Gap
- AgInGeSe4: 1.58 eV
- Y5Ge3: 0 eV
- Ca2GeGa2S6O: 3.15 eV
- Ag2In2GeSe6: 1.55 eV